The forbidden gap is 0.58 eV for Ga0.877In0.123As0.112Sb0.888, 0 eV for GdRh3C, 3.21 eV for GdCrO3, 0 eV for GdPt3Si, 0 eV for GdRh3B, 1.41 eV for Gd2CuO4, 3.6 eV for Gd2SeO2, 2.41 eV for Gd4GaSbS9, 5.3 eV for Gd2O3 and 4.6 eV for Gd2SO2.